CuSbS2 is known to have a band gap of 1.5 eV.

The band gap in Ba3In2Cu2S2O5 amounts to approximately 1.77 eV.